Pb3Nb2O8 is a semiconductor with a band gap of 2.72 eV.

Ba2WO5 is a wide-gap material with a band gap of around 3.9 eV.

With a band gap of 7.21 eV, Sr2Mg(BO3)2 is an insulator.

Consider Nb2SnO6, which has a band gap of 2.3 eV.

The band gap is 3.9 eV in strontium pyroniobate (Sr2Nb2O7), against 3.1 eV in barium tin oxide.